The band gap of Al23O27N5 is around 6.2 eV.

The accepted value for the band gap of Sr2Sb2S3O2 is 2.44 eV.

The band gap of zinc germanate (Zn2GeO4) is approximately 4.68 eV.

Yttrium iridate and samarium copper oxide have band gaps of 0.4 and 1.2 eV, respectively.

For NH4Zn2BO3Cl2, the band gap is 6.53 eV.

Another example is strontium yttrate, with a band gap of approximately 6.1 eV.

Dysprosium oxide chloride (DyOCl) is known to have a band gap of approximately 5.72 eV.

LaFe0.5Mo0.5O3 has a band gap of 2.03 eV.

For iron(III) titanate (Fe2TiO5), the band gap is approximately 2.2 eV.